Ge30P16Te8's forbidden gap is about 0.62 eV. TeO3 has a 3.25 eV forbidden gap. The forbidden gap of CuInTe2 is approximately 0.95 eV. NaTePO5 has a wider forbidden gap (3.83 eV) than SrGa2Te4 (0.93 eV). $E_g$(Cs2TeBr4I2) = 1.73 eV.